Values from experiment

| compound | unit cell, experimental |
|---|---|
| GaBiO3 (Pcca, powder) | a = 5.416 Å, b = 5.133 Å, c = 9.937 Å |
| NaYO2 (C2/c) | 13.62 Å³ per atom |
| BaRh2Si2 (P21/c) | a = 7.926 Å, b = 6.645 Å, c = 7.679 Å |
| Co0.764Cu0.236 (Fm-3m) | a = 3.568 Å |
| Y0.25La1.75Ni7 (P63/mmc) | a = 5.054 Å, c = 24.63 Å |
| Cs2ZrCu3F12 (R-3m, 295 K) | a = 7.166 Å, c = 20.46 Å |
| Fe2.9Nd0.1O4 (Fd-3m, doped, cubic spinel, 300 K) | a = 8.46 Å |
| La0.4Nd0.4Sm0.4Eu0.4Gd0.4Zr2O7 (Fd-3m, pyrochlore) | a = 10.644 Å |
| Mg2C3 (C2/m, powder) | a = 4.831 Å, b = 4.7 Å |
| Pr4Te3N2 (Pnma) | a = 7.348 Å, b = 11.638 Å, c = 11.395 Å |
| Au0.60Fe0.40 (Fm-3m, 300 K) | a = 3.949 Å |
| Na2Ca3Al2F14 (I213) | a = 10.257 Å, 12.85 Å³ per atom |
| Yb6MoO12 (R-3, powder) | a = 9.61 Å, c = 9.169 Å |
| FePS3 (C2/m, powder) | a = 5.958 Å, b = 10.31 Å, c = 6.73 Å |
| BaCu3O4 (Cmmm) | c = 3.92 Å |
| PrLiGe2 (Pnma, 200 K) | c = 10.687 Å |